La2CaB10O19 is known to have a band gap of about 8.3 eV.

Consider LaRhO3, which has a band gap of 1.6 eV.

LaCl3 (E_g = 7.0 eV) is an insulator.

CuLa3GeSe7 has a band gap of around 2.0 eV.

LaBe13 has a band gap of 0 eV. It is a metal.

LaNi12B6 has no band gap: it is a metal.

The valence and conduction bands of LaF3 are separated by 9.7 eV.

LaRhP is metallic, so its band gap is 0 eV.

It takes approximately 5.6 eV to lift an electron across the band gap of LaLuO3.

The band gap of LaSi10 is 0 eV, as it is metallic.